Values from experiment

- Co2.28Ni0.72V2O8 (Cmce, 20 K): unit cell (measured) a = 6.007 Å, b = 11.465 Å, c = 8.288 Å
- Tm2Pd2Pb (P4/mbm): unit cell (measured) a = 7.702 Å, c = 3.59 Å, 21.30 Å³ per atom
- Th(HSO4)2(SO4) (P-1): unit cell (measured) a = 5.762 Å, b = 8.961 Å, c = 9.486 Å
- Mg(HO)2 (P-3m1): unit cell (measured) a = 3.14 Å, c = 4.76 Å
- NdMnGe (P4/nmm): unit cell (measured) c = 7.349 Å
- CsPbI2Br (Pnma): unit cell (measured) a = 8.737 Å, b = 12.086 Å
- MgSb2H24O18 (P3, powder, brandholzite (trigonal), 300 K): unit cell (measured) a = 16.106 Å, c = 9.864 Å
- NiO (Fm-3m): unit cell (measured) a = 4.172 Å, 9.08 Å³ per atom
- LuB2 (P6/mmm, powder, hexagonal AlB2 type): unit cell (measured) a = 3.239 Å, c = 3.694 Å
- ZnNi3N (Pm-3m, powder): unit cell (measured) a = 3.756 Å
- LaPt1.8Ge2.2 (P4/nmm): unit cell (measured) a = 4.395 Å, c = 10.05 Å
- Gd3Nd2Si4 (Pnma, orthorhombic, 300 K): unit cell (measured) a = 7.549 Å, b = 14.867 Å, c = 7.816 Å
- Ho2Rh3Ga (R-3m, polycrystal): unit cell (measured) c = 11.832 Å
- NaBeSi3O8 (Pnma): unit cell (measured) a = 12.74 Å, b = 13.63 Å, c = 7.33 Å, 12.24 Å³ per atom
- Co0.75Fe0.25 (Im-3m): unit cell (measured) a = 2.842 Å
- CuH6C3O3 (C2/c, 173 K): unit cell (measured) 9.60 Å³ per atom
- KCoB4O6F3 (P21/c, 100 K): unit cell (measured) 10.04 Å³ per atom
- NbS2Cl2 (C2/m): unit cell (measured) 21.75 Å³ per atom
- Cu4As2O9 (Pnma): unit cell (measured) a = 8.258 Å, b = 6.403 Å, c = 13.805 Å, 12.16 Å³ per atom
- C8H4N (P-1, 103 K): unit cell (measured) 10.38 Å³ per atom
- Li2CaTa2O7 (Pna21, powder, pseudo-Ruddlesden-Popper n=2, polar orthorhombic, Pna21 setting): unit cell (measured) a = 5.512 Å, b = 5.464 Å, c = 18.232 Å
- Fe3C (Pnma): unit cell (measured) a = 5.047 Å, b = 6.738 Å, c = 4.511 Å, 9.59 Å³ per atom
- LaOs4Sb12 (Im-3): unit cell (measured) a = 9.308 Å
- SnSb (R-3m): unit cell (measured) a = 4.331 Å